Ca₂Nb₂O₇ has a 4.3 eV band gap. The accepted value for the band gap of Pb₂Nb₂Se₄O₁₅ is approximately 3.15 eV. NbRu₃ has a band gap of 0 eV. It is a metal. CuNb₂O₆ exhibits a band gap of 1.9 eV. Nb₃Se₁₂I possesses a band gap of 0.2 eV. NbAs₂ is a metallic conductor, and has no band gap.